Values from experiment

## In6S7 (P21/m)
Lab-measured results
unit cell: 22.86 Å³ per atom

## Ni45Co5Mn36.6In13.4 (Fm-3m, L2_1 full Heusler austenite, 300 K)
Lab-measured results
unit cell: a = 5.951 Å

## H5C5N3O2 (P21/c, 100 K)
Lab-measured results
unit cell: 9.28 Å³ per atom

## C9H8N4 (P42/n, 130 K)
Lab-measured results
unit cell: a = 8.358 Å, c = 6.7 Å, 11.15 Å³ per atom